Laboratory data

Nb3Sn (Pm-3n, powder): Solubility limit of Sb on the Sn site of Nb3Sn at 1200 °C: the Sn-rich edge x of the miscibility gap in Nb3Sn1-xSbx, above which a second, Sb-rich A15 phase with a different lattice parameter appears | experimental | value 0.3 fraction x of Sn replaced by Sb